Laboratory data

| composition | value [Sc atoms per formula unit], experimental |
|---|---|
| LaCuO3 (R-3c): Largest nominal Sc fraction x on the La site, in La1-xScxCuO3 made at high pressure and high temperature, at which the rhombohedral perovskite structure of LaCuO3 was still found | 0.2 |